LiNb0.11Ta0.89O3 and lithium fluoride (LiF) have gaps of 4.01 and 13.7 eV, respectively. Li2EuGeS4 is a semiconductor with a gap of approximately 2.54 eV. With a gap of 4.15 eV, lithium gallium sulfide (LiGaS2) is a wide-gap material. Consider Li2PdO3, which has a gap of 2.29 eV. It takes 4.6 eV to lift an electron across the gap of lithium cobalt(II) phosphate. LiGaSiS4 has a 4.11 eV gap. Take the gap of LiIn(IO3)4 to be around 4.27 eV. The gap of LiNb0.94Ta0.06O3 is about 3.87 eV. Li2MnSnSe4 (E_g = 2.03 eV) is a semiconductor.